| Compound | E_g (eV) |
|---|---|
| Cu2Ga4Te7 | 1.04 |
| Ti3GaO | 0 |
| Ni3Ga | 0 |
| Ga0.90In0.10Se | 1.92 |
| Ga2.5As1.5Se1.5 | 1.6 |
| Fe1.4Ga0.6O3 | 2.46 |
| Zn0.9Ge0.9Ga0.2N2 | 3.05 |
| Nb5Ga3 | 0 |
| In1.6Ga0.4HgSe4 | 1.69 |
| neodymium gallium oxide | 3.8 |